Laboratory data

GaP (P63mc, nanostructure, 4 K): Linear coefficient A of the energy of the 2.139 eV bound-exciton (alpha) photoluminescence line of wurtzite GaP under uniaxial strain e along the c axis (tension positive, up to 6%), in the fit E = E0 + A e + B e^2 with B = -25.5 eV. Negative means a redshift under tension. The line comes from a localized state about 50 meV below the band edge and does not follow the fundamental gap by measurement -> value -2.031 eV per unit strain
CdSe (P63mc): Valence-band deformation potential D4 (= -C4) of wurtzite CdSe: change of the crystal-field splitting (px,py-like states above pz-like) per unit in-plane strain sum (exx+eyy) at fixed c, tension positive by measurement -> value -2.2 eV per unit strain
ZnO (P63mc): Valence-band shear deformation potential D6 of wurtzite ZnO (Bir-Pikus Hamiltonian): couples the upper valence bands to the crystal-field split-off band under tensor shear strain e_xz between the c axis and a basal direction (e_xz is half the change of the right angle, in radians). Only the magnitude was measured; the minus sign is assigned. It is a band coupling, not a linear slope of the gap by measurement -> value -2 eV per unit strain